| Crystal | Eg (eV) |
|---|---|
| InTe | 0.22 |
| MgTe | 3.5 |
| BiGaTeO6 | 3.49 |
| CsZnDyTe3 | 2.12 |